Table 1. Band gap of some solids
Material	Eg (eV)
Sr2SnS3F2	3.06
Sr2ZnMoO6	2.7
Sr2MgMoO6	2.7
BaSr2Sc2Cu2S2O5	3.21